RbCaF3
Band gap: 10.9 eV

Ca3Ge13Rh4
Band gap: 0 eV

CaGa2S4
Band gap: 4.2 eV

Ca
Band gap: 0 eV